Table 5. Gap of some solids
Material	E_g (eV)
Ba2ZnS3	3.18
BiCuSO	1.07
Co3Sn2S2	0
Sn4Se3S	0.94
SnS0.8Se1.2	1.53
MgYb2S4	2.5